How wide is the band gap in Cs2Hg3S4? It's 2.81 eV. What is the band gap of cesium sodium bismuth chloride (Cs2NaBiCl6)? It is 3.42 eV. CsZn0.25W1.75O6 has a wider band gap (3.5 eV) than cesium telluride (Cs2Te) (3.3 eV).